The bandgap is 2.75 eV for Cd₄SiS₆ and 0 eV for ScPdSi.